Values from experiment

In the laboratory, MoAlB (Cmcm, ceramic, layered orthorhombic MoAlB, 300 K) shows a shear modulus of 151 GPa.
In the laboratory, FeSiO3 (Pbca, 295 K) shows a shear modulus of 52 GPa.